GaPO4 (P3121) was studied experimentally, and its elastic constant C14 equals 5.53 GPa. SiO2 (P3121, 298 K) was studied experimentally, and its elastic constant C14 equals -18.1 GPa. Te (P3221) was studied experimentally, and its elastic constant C14 equals 12 GPa. LiNbO3 (R3c, 296 K) was studied experimentally, and its elastic constant C14 equals 7.79 GPa. As measured, AlPO4 (P3121) is found to have an elastic constant C14 of -12.7 GPa.